Some typical values of the band gap are 0.2 eV for RuSi0.5Ge0.5, 0 eV for Ru2Sc, 0 eV for Nb0.6Ru0.4 and 0.34 eV for Ru2Ge3 (high-temperature).